Take the band gap of Mg2GeSe4 to be 2.02 eV. Ca5Mg4(VO4)6 is a semiconductor with a band gap of approximately 2.59 eV. The conduction band of Mg2Ge0.6Si0.4 lies approximately 0.75 eV above its valence band. Ba1.9Eu0.1MgSi2O7 possesses a band gap of approximately 6.89 eV. The valence and conduction bands of MgNb2O6 are separated by 4.2 eV. What is the band gap of HgMg? It has none, as it is a metal. MgCu2O3 exhibits a band gap of 1.0 eV. The band gap of Mg2In is 0 eV, as it is metallic. How wide is the band gap in Mg2PN3? It's around 5.0 eV. The valence and conduction bands of MgTiO3 are separated by about 3.7 eV.